For Cs2LiVO4, Eg = 3.7 eV. It takes around 3.91 eV to lift an electron across the energy gap of Li6PS5I. Consider Li2EuGeS4, which has an energy gap of approximately 2.54 eV. For lithium indium diselenide (LiInSe2), Eg = 2.86 eV. Li4WO5 is a wide-gap material. Its energy gap is about 4.0 eV. Li2ZnSnS4 has a 2.87 eV energy gap. LiLa3SnS7 has a 2.4 eV energy gap. Lithium iridate possesses an energy gap of 0.34 eV. Lithium zinc phosphide exhibits an energy gap of around 2.04 eV. Lithium thioindate (LiInS2) (Eg = 3.57 eV) is a wide-gap material.